Band-gap energy
- Tl₂Sn(AsS₃)₂: 1.68 eV
- PrZnAsO: 1.9 eV
- ScAs: 0 eV
- Ba2As2S4.8Se0.2: 1.92 eV